BaHf0.54Zr0.46S3
Band gap: 1.94 eV

Ag₂MnSnS₄
Band gap: 2.0 eV

Cs₂SnS₁₄
Band gap: 2.44 eV

ZnAl₂S₄
Band gap: 3.42 eV

Lu₂S₃
Band gap: 3.18 eV

TaPbS₂
Band gap: 0 eV

Gd₂S₃
Band gap: 2.55 eV

AgAlS₂
Band gap: 3.13 eV

Cu0.675Ga0.62Ge0.365S2
Band gap: 2.24 eV

Cu₃ScS₃
Band gap: 1.86 eV